Table 4. Gap of some solids
Material	E_g (eV)
NaInS0.5Se1.5	2.48
CuInS1.2Se0.8	1.16
CuInS0.8Se1.2	1.09
CuGa0.95In0.05S2	2.41
Ti2InC	0
In1.6Ga0.4HgSe4	1.69